Ba₈Si₄₆ has no energy gap: it is a metal.

Ba0.35Sr0.65Si2 is known to have an energy gap of about 1.15 eV.

For Ba₃In₂Cu₂Se₂O₅, the energy gap is 1.32 eV.

Consider BaGe₇P₁₂, which has an energy gap of about 1.6 eV.

Take the energy gap of Ba₂TbBiO₆ to be approximately 0.92 eV.

What is the energy gap of BaIn₂O₄? It is 2.8 eV.

How wide is the energy gap in BaBrI? It's about 5.58 eV.

BaNbO₂N possesses an energy gap of 1.7 eV.

BaPtSi₃ is metallic, so its energy gap is 0 eV.

BaCdGeS₄ is a semiconductor with an energy gap of 2.58 eV.